Some typical values of the band gap are 0 eV for SrPt₂As₂ and 0.19 eV for As0.41P0.59.